GePb4Se5 exhibits a bandgap of 0.35 eV. The bandgap of SrCdGeS4 is 2.6 eV. Going from Cu6GeWSe8 to KGaGeSe4, the bandgap rises from 1.59 eV to 2.32 eV. With a bandgap of 0.25 eV, Ag2GeTe3 is a narrow-gap material. Mn5Ge3 is metallic, so its bandgap is 0 eV. For Cu1.95Zn1.00Ge0.37Si0.64Se4, the bandgap is about 1.78 eV. Dimagnesium germanide is a semiconductor whose bandgap is about 0.54 eV. UCo2Ge2 is a metal, with no bandgap. Triniobium germanide is a metallic conductor, and has no bandgap.